formula, source, unit cell
Ba2TiZrO6 (Pm-3m), experimental, a = 4.117 Å
"C4H12Cl6O4Ta2 (P-1, 100 K)", experimental, "a = 8.17 Å, b = 9.062 Å, c = 10.634 Å"
NiFe1.2Al0.8O4 (Fd-3m), experimental, a = 8.235 Å
Si3Os2 (Pbcn), experimental, "a = 11.094 Å, b = 8.927 Å, c = 5.551 Å, 13.74 Å³ per atom"
"Cu3SbS4 (I-42m, powder)", experimental, "a = 5.382 Å, c = 10.759 Å"
"MnCu2GeC6Se5N6 (P21/c, 293 K)", experimental, 24.19 Å³ per atom
Cs3Sb0.86Bi1.14Br9 (P-3m1), experimental, "a = 7.933 Å, c = 9.791 Å"
"TaSe2 (P-3m1, powder)", experimental, "a = 3.475 Å, c = 6.278 Å"
"C14H16Cl2PtS2 (P-1, 150 K)", experimental, 11.44 Å³ per atom
InGaCu2(SeS)2 (I-42d), experimental, "a = 5.6 Å, c = 11.06 Å"
Mn3PtN (Pm-3m), experimental, "a = 3.972 Å, 12.53 Å³ per atom"
"ZnP4H16N2O16 (P-1, 301 K)", experimental, 9.61 Å³ per atom
Cu3Se2Cl2O6 (P-1), experimental, 15.50 Å³ per atom
FeSiNi2 (Fm-3m), experimental, a = 5.563 Å
CaTa2O6 (Pnma), experimental, "a = 11.068 Å, b = 7.505 Å, c = 5.378 Å, 12.41 Å³ per atom"
"Fe0.45Co0.55Si (P213, cubic B20, 300 K)", experimental, a = 4.466 Å